ScV0.6P0.4O4
Band gap: 3.2 eV

Sc6OsTe2
Band gap: 0 eV